Band gap
- Ga0.51In0.49P: 1.9 eV
- In0.821Ga0.179As: 0.54 eV
- GaInP₂: 1.9 eV
- Cd(InTe₂)₂: 1.15 eV